In the laboratory, ZnSb (Pbca, orthorhombic) shows a highest zone-centre phonon of 195 cm⁻¹. In the laboratory, PrPO4 (P21/c, powder, 295 K) shows a highest zone-centre phonon of 1094 cm⁻¹. According to lab measurements, CuFe2O4 (I41/amd, powder) has a highest zone-centre phonon of 696 cm⁻¹. According to lab measurements, GaTe (C2/m) has a highest zone-centre phonon of 284 cm⁻¹. According to lab measurements, CsO2 (I4/mmm) has a highest zone-centre phonon of 1136 cm⁻¹. According to lab measurements, BiSBr (Pnma, at room temperature, by Raman spectroscopy, on crystals) has a highest zone-centre phonon of 287 cm⁻¹. According to lab measurements, Na2S2 (P63/mmc, powder) has a highest zone-centre phonon of 450 cm⁻¹. In the laboratory, Ba2MgTeO6 (Fm-3m, powder) shows a highest zone-centre phonon of 724 cm⁻¹.